Experimental results

formula, source, mean speed of sound [km/s]
"Mg2Si0.49Sn0.5Bi0.01 (Fm-3m, 295 K)", measured, 4.03
"Hf3Co(CuS4)2 (Fd-3m, 298 K)", measured, 2.427